Reported measurements

[measured] C13H23N3O3 (P1, 293 K): unit cell = 8.89 Å³ per atom
[measured] Cd0.9352Bi0.0682Se0.9966 (P63mc, film): unit cell = a = 4.323 Å, c = 7.08 Å
[measured] TbOs4P12 (Im-3, powder): unit cell = a = 8.063 Å
[measured] V2Cd2O7 (C2/m): unit cell = a = 7.088 Å, b = 9.091 Å, c = 4.963 Å
[measured] PbTe (Fm-3m, rocksalt, 250 K): unit cell = a = 6.455 Å
[measured] C4H6S (Cmce, 293 K): unit cell = a = 13.571 Å, b = 7.533 Å, c = 8.43 Å, 9.79 Å³ per atom
[measured] Na2UF6 (P3): unit cell = a = 6.112 Å, c = 7.24 Å, 13.01 Å³ per atom
[measured] GaMo4Se8 (R3m, 40 K): unit cell = a = 7.22 Å, c = 17.444 Å, 20.19 Å³ per atom